Experimental results

Bi2Pt (P31m): Cubic lattice constant of PtBi2 in the pyrite-type Pa-3 structure (four formula units per cell), taken in place of the trigonal P31m structure; the value itself, not a difference | measured | value 6.696 A
GaCuSe2 (I-42d): Lattice constant a reached by bulk Cu1-xAgxGaSe2 as Ag replaces Cu, rising from 5.62 A, over a series spanning x = 0 to 0.38 (only the ends of the range of a are stated; Ag-bearing samples could hold a little AgI or Cu1.8Se, so x in the lattice is uncertain) | measured | value 5.7 A
Li2O (Fm-3m, powder, 295 K): Cubic lattice constant of antifluorite Li2O compressed to about 50 GPa at room temperature (the fitted zero-pressure volume is 24.24 Å3 per formula unit) | measured | value 4.126 A
ZnCu2SnSe4 (I-42m, film): Increase in lattice constant a (after minus before) when further Li is inserted electrochemically into an already Li-alloyed Cu2ZnSnSe4 film with about 5% S on the Se sites. The dose was 5 microamperes for 10,000 s over 0.9 cm2 of a 1.5 micrometre film; four times this dose gives Li/(Li+Cu) of about 4% in a Li-free film. Li is thought to fill Cu sites, not Sn sites | measured | value 0.0019 A
LaCrGe3 (P63/mmc, powder, 5 K): Lattice constant a in the ferromagnetic state at 5 K; it is smaller than the same sample's 6.176 A in the paramagnetic state at 295 K (ordinary thermal contraction included) | measured | value 6.169 A
NiAs (P63/mmc): Lattice constant b of the orthorhombic Cmc21 superstructure of NiAs at room temperature (sqrt(3) times a of the hexagonal P63/mmc subcell) | measured | value 6.2682 A
BaTiO3 (P63/mmc, 6-layer polytype, powder, 300 K): First-shell Ni-O bond length of Ni on a Ti site (sites not resolved, mean Ni valence about 2.5) in hexagonal BaTiO3 doped with 3% Ni | measured | value 2.069 A
LaCuO3 (R-3c, powder): Lattice constant c of the tetragonal perovskite form of LaCuO3 (one formula unit per cell, refined in P4/m, slightly oxygen-deficient at LaCuO2.95), as opposed to the rhombohedral R-3c form | measured | value 3.9726 A
B13C2 (R-3m, 293 K): Hexagonal lattice constant a under hydrostatic compression of 10.0 GPa, down from 5.5962 Å at ambient pressure | measured | value 5.5321 A
CeO2 (Fm-3m, polycrystal): La-O nearest-neighbour bond length in CeO2 with 50% of the Ce replaced by La | measured | value 2.448 A
CaO (Fm-3m, powder, 295 K): Cd-O nearest-neighbour bond length around Cd in rocksalt CaO with 40% of the Ca replaced by Cd, at room temperature (shorter than half the lattice constant) | measured | value 2.368 A
LiFeAs (P4/nmm, 90 K): Lattice constant c of LiFeAs at 90 K in its observed state without magnetic order (no magnetic or structural transition on cooling); the value itself, not a change | measured | value 6.319 A